Band gap
- magnesium silicon nitride: 5.6 eV
- CeNi₂Si₂: 0 eV
- silicon triboride: 2.0 eV
- yttrium monosilicide (YSi): 0 eV
- Na₂SrSiS₄: 3.87 eV
- pentatitanium trisilicide (Ti₅Si₃): 0 eV
- tantalum disilicide (TaSi₂): 0 eV
- dimagnesium silicide (Mg₂Si): 0.78 eV
- palladium monosilicide (PdSi): 0 eV
- osmium sesquisilicide (Os₂Si₃): 2.3 eV